Cu1.1Al0.9Se1.9 is known to have a band gap of about 2.61 eV. It takes 6.2 eV to lift an electron across the band gap of Al23O27N5. Cu9Al4 is a metallic conductor, and has no band gap. Consider Ca5Al2Sb6, which has a band gap of 0.5 eV. MnAl3 is metallic, so its band gap is 0 eV. What is the band gap of Zr3Al2? It has none, as it is a metal.